| Compound | Eg (eV) |
|---|---|
| Ni(HO)2 | 3.5 |
| Mg2CoH5 | 2.0 |
| C6H6 | 8.0 |
| LaH3 | 1.87 |
| C10H8 | 5.0 |
| C16H24Cl4CuN2 | 2.53 |
| AlH3 | 3.72 |
| RbH | 4.91 |
| C8H6Cl2N2 | 3.8 |
| BiB2O4(OH) | 4.28 |